Consider potassium trivanadate (KV3O8), which has a forbidden gap of around 1.91 eV. K2ZnTe2 is characterized by a forbidden gap of 3.0 eV. Na0.3K0.7Ag2PS4 has a forbidden gap of about 2.89 eV. K3WO3F3 possesses a forbidden gap of 4.3 eV. Potassium iodide is characterized by a forbidden gap of around 6.2 eV. It takes approximately 1.67 eV to lift an electron across the forbidden gap of KSbS2.